tricalcium tungstate (Ca₃WO₆)
Band gap: 3.6 eV

cadmium gallate (CdGa₂O₄)
Band gap: 3.5 eV

lanthanum scandate
Band gap: 6.0 eV

CaCuO₂
Band gap: 1.5 eV